TiSi2 (Fddd, powder, 295 K): Pressure up to which TiSi2 was seen to keep its C54 structure at room temperature (the highest pressure reached, so a lower bound on any transition pressure, not a transition) by measurement -> value 52 GPa
B (Pnnm, gamma-B28 orthorhombic): isostructural transformation within gamma-B28 by measurement -> value 40 GPa
Al2SiO5 (P-1, powder, 300 K): Resistance of kyanite's cell volume to pressure: zero-pressure isothermal bulk modulus -V dP/dV from a Birch-Murnaghan fit to 17.5 GPa with K' fixed at 4 by measurement -> value 201 GPa
CaCrO4 (I41/amd, powder, 295 K): Pressure at which zircon-type CaCrO4 begins to transform irreversibly to a phase assigned as scheelite-type on compression at room temperature; the change is complete at about 10 GPa by measurement -> value 6 GPa
BaClF (P4/nmm, powder): Linear modulus of the c axis under hydrostatic pressure (not uniaxial stress), -dP/dln(c) at zero pressure and room temperature; positive means that c shrinks under pressure by measurement -> value 139 GPa
NiH2SO5 (C2/c, 298 K): Hydrostatic pressure (compression, not uniaxial stress) at which monoclinic C2/c NiSO4·H2O undergoes a second-order ferroelastic transition to triclinic P-1 at room temperature by measurement -> value 2.47 GPa
Ta2PdS6 (C2/m): Applied pressure at which Ta2PdS6 is first metallic at all measured temperatures (diamond-anvil compression in a solid medium, not uniaxial stress along b). Its semiconducting resistance is gradually suppressed from 1.4 to 18.6 GPa; the authors attribute the metallization to an isosymmetric structural transition by measurement -> value 21.5 GPa
HfSe2 (P-3m1, 295 K): Pressure up to which HfSe2 stays single-phase 1T (P-3m1) on room-temperature compression; above it diffraction peaks of a high-pressure phase appear (onset of a first-order transition, complete at 24 GPa) by measurement -> value 18 GPa
MgTi2O5 (Cmcm): Polyhedral bulk modulus -V(dP/dV) of the M1 octahedron (about half Mg, half Ti) in a cation-disordered crystal, from its shrinkage under hydrostatic pressure up to 7.51 GPa by measurement -> value 214 GPa
BaSnO3 (Pm-3m): Zero-pressure bulk modulus B0 = -V dP/dV of cubic BaSnO3, from the fall of its cell volume under pressure up to 15 GPa (Murnaghan fit with B0' = 4.68; uncertainty 4.09 GPa) by measurement -> value 178.39 GPa
Sr(FeAs)2 (I4/mmm, powder, 295 K): Zero-pressure bulk modulus of uncollapsed tetragonal SrFe2As2, from a Birch-Murnaghan fit to the fall of cell volume between 0 and 8.6 GPa at room temperature (V0 = 190.7 A^3, B' = 2.51) by measurement -> value 63.63 GPa
BaFe2As2 (I4/mmm, powder, tetragonal to collapsed tetragonal, 300 K): tetragonal to collapsed tetragonal, midpoint of hysteresis loop by measurement -> value 26 GPa
Bi2Se3 (C2/m, powder, monoclinic sevenfold C2/m, 9 K): monoclinic C2/m to monoclinic C2/c by measurement -> value 20 GPa
HgS (P3221, powder): Upper pressure boundary of the cinnabar to rock-salt transition, as the 0 degC intercept of a line measured at 300-623 K that falls by 0.014 GPa per degC by measurement -> value 23.84 GPa
FeSO4(H2O) (C2/c, monoclinic kieserite type (alpha)): monoclinic C2/c alpha to triclinic beta, second order by measurement -> value 6.15 GPa
CeRh2Si2 (I4/mmm): antiferromagnet to correlated paramagnet at zero field, low temperature by measurement -> value 1 GPa
Al2W (P6422, powder): Pressure up to which WAl2 was seen to keep its hexagonal CrSi2-type structure on compression (a lower limit on its stability, not a transition pressure) by measurement -> value 31.5 GPa
Mg3Sb2 (P-3m1, powder, 295 K): Hydrostatic pressure above which trigonal P-3m1 Mg3Sb2 transforms displacively to a monoclinic C2/m phase, on compression at room temperature by measurement -> value 7.8 GPa
PdSe2 (Pbca, powder): Pressure at which orthorhombic Pbca PdSe2 begins its reversible change to the cubic pyrite phase (Pa-3) on compression; some Pbca phase persists up to 14.88 GPa by measurement -> value 6.21 GPa
Zr (P6/mmm): Pressure at which the omega phase transforms to the bcc beta phase in Zr with 33 at.% Hf, marked by a jump in superconducting Tc; it rises with Hf content (35.0 GPa at 20 at.% Hf) by measurement -> value 40.9 GPa
Fe (Im-3m, 300 K): Elastic constant C11 of iron after the change from bcc to hcp (epsilon), under 15 GPa of pressure at 300 K; the value for the hcp phase itself, not a difference by measurement -> value 479 GPa
CeNi1.72As2 (I4/mmm, ThCr2Si2-type tetragonal): suppression of antiferromagnetic order to zero temperature (quantum critical point) by measurement -> value 2.7 GPa
SmNiO3 (P21/c, powder, distorted perovskite, monoclinic insulator to orthorhombic Pbnm metal, 300 K): insulator (charge disproportionated) to metal (Pbnm) at 300 K, from Ni K white line peak energy by measurement -> value 3.1 GPa
Cs3Sb2Br9 (P-3m1, powder, trigonal to monoclinic): first-order trigonal P-3m1 to monoclinic P21/n by measurement -> value 8 GPa